The accepted value for the band gap of Li0.5Ag0.5GaSe2 is 2.2 eV. The valence and conduction bands of LiF are separated by approximately 13.7 eV.